Table 9. Bandgap of some solids
Material	Eg (eV)
Hg3AsSe4I	2.13
Cs2SnI3Br3	1.43
Bi4Br3IO4	2.02
PbI2	2.32
Cs2SnI2Cl2	2.62
Ga(IO3)3	3.94